CaFeO2 (P-421m, in a G-type pattern) by measurement -> magnetic order antiferromagnetic
Bi4U3 (I-43d) by measurement -> magnetic order ferromagnetic
Fe23B6 (Fm-3m, by magnetic susceptibility, on grains grown coherently with fcc iron) by measurement -> magnetic order ferromagnetic
BaYFe2O5 (Pmma) by measurement -> magnetic order antiferromagnetic